formula, source, unit cell
LiTl (Pm-3m), experimental, "a = 3.424 Å, 20.07 Å³ per atom"
"Sb2Te3 (R-3m, powder, 295 K)", experimental, "a = 4.269 Å, c = 30.465 Å"
"C10H7S (P21/c, 93 K)", experimental, 10.11 Å³ per atom
"Sm3Pd6Sb5 (Pmmn, polycrystal)", experimental, c = 9.886 Å
"K2PdC2 (P-3m1, powder, 298 K)", experimental, c = 5.282 Å
RePC24S2N2Cl4 (P-1), experimental, 20.16 Å³ per atom
"CaCo1.86As2 (I4/mmm, 10 K)", experimental, "a = 3.985 Å, c = 10.202 Å"
"C8H12IN3 (P-1, 143 K)", experimental, 11.38 Å³ per atom
"GaP2I9 (Pbca, 200 K)", experimental, "a = 10.796 Å, b = 18.169 Å, c = 20.189 Å, 41.25 Å³ per atom"
Li2GaIr (Fm-3m), experimental, "a = 6.039 Å, 13.77 Å³ per atom"
"CoC4O8N6H16I (P-1, 180 K)", experimental, 9.70 Å³ per atom
"H11C6BrN2O (P-1, 133 K)", experimental, 9.96 Å³ per atom
"CuH8C4N2O6 (P21/c, 298 K)", experimental, 10.68 Å³ per atom
W0.7Mo0.3B2 (P63/mmc), experimental, "a = 2.992 Å, c = 13.906 Å"
Te6IrBr3 (R-3c), experimental, "a = 14.624 Å, c = 9.848 Å"
"Cu4As2O9 (Pnma, 293 K)", experimental, "a = 8.253 Å, b = 6.412 Å, c = 13.789 Å"